Pb₄(BO₃)₂SO₄
Band gap: 3.65 eV

BiGaTeO₆
Band gap: 3.49 eV